{"formula": "Fe0.225Ni0.775 (Fm-3m, 4 K)", "source": "measured", "elastic constant C44 [GPa]": 127.7}
{"formula": "GaN (P63mc, film, wurtzite)", "source": "measured", "elastic constant C44 [GPa]": 109}
{"formula": "ZnS (P63mc)", "source": "measured", "elastic constant C44 [GPa]": 29}
{"formula": "Lu3Al5O12 (Ia-3d)", "source": "measured", "elastic constant C44 [GPa]": 115}